What is the band gap of Sr5Nb4O15? It is around 4.04 eV.

OsNb3 is a metal (Eg = 0 eV).

Take the band gap of CuNb2O6 to be 1.9 eV.

Nb3As is a metallic conductor, and has no band gap.

What is the band gap of Ti70Nb30? It has none, as it is a metal.

For IrNb, the band gap is zero.

The band gap of Nb3Si is 0 eV, as it is metallic.

For Nb2CCl2, the band gap is zero.

Consider Ba2YNbO6, which has a band gap of 3.8 eV.

GdNbO4 is known to have a band gap of 4.93 eV.